V₅Al₈
Band gap: 0 eV

CuAlBr₂Cl₂
Band gap: 4.39 eV

PrV₂Al₂₀
Band gap: 0 eV

GdAlO₃
Band gap: 7.08 eV